Take the band gap of cadmium gallium sulfide (CdGa2S4) to be about 3.44 eV. Ga0.2In1.8Se3 has a band gap of 1.98 eV. It takes 0.7 eV to lift an electron across the band gap of gallium(III) antimonide (GaSb). It takes 3.16 eV to lift an electron across the band gap of Li0.2Zn0.8Ge1.2Ga0.8N3. The band gap of indium gallium zinc oxide (InGaZnO4) is 3.5 eV. HfV2Ga4 is a metal, with no band gap. The band gap in Li5GaSe4 amounts to around 3.2 eV. The band gap of BaGa2SnSe6 is around 1.95 eV. What is the band gap of Co2MnGa? It has none, as it is a metal. The accepted value for the band gap of Ga0.51In0.49P is approximately 1.9 eV.